The band-gap energy is 0.65 eV for KSnAs, 3.54 eV for Li4SnS4, 4.42 eV for Rb2SnCl6 and 2.4 eV for SnI2.